Forbidden gap
- Ag₂Mo₂O₇: 2.63 eV
- AgIn₅S₈: 1.8 eV
- AgAsS₂: 2.08 eV
- Ag0.5Ga0.5Ge0.5Se2: 1.86 eV
- K₂Ag₂GeSe₄: 2.0 eV
- LaAg: 0 eV
- Cd₂GaAgS₄: 2.28 eV
- Cs₂Ag₂SnS₄: 2.72 eV
- Ag₂Mo₃Te₃O₁₆: 2.85 eV
- Ag₈SnSe₆: 0.82 eV